Table 9. Band gap of some solids
Material	$E_g$ (eV)
tricesium bismuthide (Cs3Bi)	0.5
Bi2O2(BO2(OH))	2.85
KBi3S5	1.26
BiBr0.5I0.5	0.1
bismuth pyrotitanate (Bi2Ti2O7)	3.0
bismuth telluride iodide	0.38